{"formula": "LaPO4 (P21/c, polycrystal)", "source": "lab-measured", "shear modulus [GPa]": 58}
{"formula": "Al2(FeSi)3 (P-1, polycrystal, 98% dense)", "source": "lab-measured", "shear modulus [GPa]": 102}
{"formula": "NdPO4 (P21/c, polycrystal)", "source": "lab-measured", "shear modulus [GPa]": 61}
{"formula": "Er (P63/mmc)", "source": "lab-measured", "shear modulus [GPa]": 28.3}
{"formula": "Mn0.976Fe0.011Ca0.003Mg0.001CO3 (R-3c, 300 K)", "source": "lab-measured", "shear modulus [GPa]": 50.6}
{"formula": "ZnSb (Pbca, polycrystal, 295 K)", "source": "lab-measured", "shear modulus [GPa]": 30.6}
{"formula": "SrVO3 (Pm-3m)", "source": "lab-measured", "shear modulus [GPa]": 90}
{"formula": "CuInSe2 (I-42d, polycrystal, 295 K)", "source": "lab-measured", "shear modulus [GPa]": 21.81}